What is the band gap of LaRu2P2? It has none, as it is a metal.

URu4B4 is a metallic conductor, and has no band gap.

The band gap of B4LuRu4 is 0 eV, as it is metallic.

Y3Ru4Ge13 is metallic, so its band gap is 0 eV.

RuSbTe has a band gap of approximately 0.5 eV.

For RuGa2, the band gap is around 0.42 eV.

What is the band gap of URuGa? It has none, as it is a metal.

NbRuB is a metallic conductor, and has no band gap.

For NbRu3, the band gap is zero.

What is the band gap of SrRu4Sb12? It has none, as it is a metal.